KInSnS4
Gap: 2.3 eV

KZn2BO3Cl2
Gap: 6.39 eV

KSr4B3O9
Gap: 3.91 eV

potassium chloride
Gap: 8.5 eV